What is the energy gap of Cs2Ga2S5? It is around 2.91 eV.

Cu2Ga4Te7 exhibits an energy gap of 1.04 eV.

The valence and conduction bands of In0.82Ga0.18As are separated by about 0.54 eV.

The accepted value for the energy gap of In0.821Ga0.179As is about 0.54 eV.

It takes around 1.54 eV to lift an electron across the energy gap of Ga0.2In0.8P.

Al0.4Ga0.6Sb is a semiconductor with an energy gap of 1.16 eV.